E_g(Li₂CdSnS₄) = 3.26 eV. Li₂ZnSnSe₄ has a band gap of around 2.0 eV. For Li₃Sb (hexagonal), the band gap is 1.0 eV. Another example is Li₂CoSn₃S₈, with a band gap of 1.36 eV. Li₃InP₂ has a band gap of 1.99 eV. Li₂In₂SiS₆ is characterized by a band gap of 3.61 eV.